Band gap
- AgIn₅Se₈: 1.1 eV
- In0.91Ga0.09As: 0.47 eV